Some typical values of the band gap are 0.27 eV for NiS2, 0 eV for UGa5Ni, 1.2 eV for NiPSe3 and 0 eV for NiSi.